RbC8 is a metal (Eg = 0 eV). For Rb2PtI6, Eg = 1.33 eV. RbVO3 is characterized by a band gap of approximately 3.1 eV. Take the band gap of Rb7NbAs4 to be around 1.8 eV. Going from RbEr2AsS7 to Rb2LiVO4, the band gap rises from 2.42 eV to 3.8 eV.